The band gap in Cs2Sn0.5Ti0.5Br6 amounts to around 1.82 eV. How wide is the band gap in LiCu3TiS4? It's 2.23 eV. Ti5Ge3 is a metallic conductor, and has no band gap. Ti2Nb is a metal, with no band gap.